Ga0.6In0.4As
Band gap: 0.9 eV

LiInO2
Band gap: 4.0 eV

InPd
Band gap: 0 eV

InHg
Band gap: 0 eV

In2Se3 (R3m)
Band gap: 1.35 eV

Cs2In2Cl6
Band gap: 3.0 eV

CuIn3Se5
Band gap: 1.21 eV

BaIn2O4
Band gap: 2.8 eV

LiIn(IO3)4
Band gap: 4.27 eV

NdInO3
Band gap: 4.13 eV